Measured properties

NaBr (Fm-3m) by measurement -> static permittivity 6.4
AgTaO3 (R-3c, powder) by measurement -> static permittivity 150
Si (Fd-3m, diamond cubic) by measurement -> static permittivity 11.68
CdO (Fm-3m) by measurement -> static permittivity 21.9
CaF2 (Fm-3m, 300 K) by measurement -> static permittivity 6.798
Ca3TaAl3(SiO7)2 (P321, in the basal plane, 295 K) by measurement -> static permittivity 13.5
KCl (Fm-3m, 4.2 K) by measurement -> static permittivity 4.49
YMnO3 (P63cm, ceramic, hexagonal ferroelectric, 10 K) by measurement -> static permittivity 12.5